CsSnCl1.5Br1.5
Forbidden gap: 2.26 eV

CsNdTa2O7
Forbidden gap: 4.4 eV

Cs3Sb
Forbidden gap: 1.6 eV

Cs2LiYBr6
Forbidden gap: 5.7 eV

Cs3Sb0.48Bi1.52Cl9
Forbidden gap: 2.88 eV

CsLaGeS4
Forbidden gap: 3.6 eV